K3Ta2S11 possesses a forbidden gap of 2.21 eV.

K(NiS)2 is metallic, so its forbidden gap is 0 eV.

Take the forbidden gap of KF to be around 10.8 eV.

K2Ag2SnSe4 exhibits a forbidden gap of 1.8 eV.

The forbidden gap is 3.6 eV in KTiNbO5, against 0.14 eV in KHgAs.